Cu₂Se
Bandgap: 1.2 eV

CuTh₂
Bandgap: 0 eV

Cu1.85Zn0.66Cd0.44SnS4.1
Bandgap: 1.41 eV

CuPd
Bandgap: 0 eV

CuGa₃S₅
Bandgap: 2.4 eV

CsCe₂CuSe₄
Bandgap: 1.55 eV

UCu₅
Bandgap: 0 eV

KMnCuTe₂
Bandgap: 0.95 eV

Sr₂CuO₃
Bandgap: 1.5 eV

Cu₂ZnGeS₄ (orthorhombic)
Bandgap: 2.1 eV